Some typical values of the bandgap are 4.9 eV for BaZr0.9999Bi0.0001O3 and 4.9 eV for BaZr0.999Bi0.001O3.